The band gap is 2.12 eV in CsZnPrTe3, against 0.89 eV in In2Cu0.9AgTe4. ScTc2 has a band gap of 0 eV. It is a metal. Be22Tc is a metallic conductor, and has no band gap.